Gap
- TbMn2O5: 1.4 eV
- silicon(IV) oxide (SiO2): 9.0 eV
- BaSrZnWO6: 3.5 eV
- NaLa(WO4)2: 4.07 eV
- terbium chromite (TbCrO3): 3.27 eV
- C4H4N6O5: 2.45 eV